- MnC5ClO5 (Pnma): unit cell (measured) a = 11.54 Å, b = 11.52 Å, c = 5.95 Å, 16.48 Å³ per atom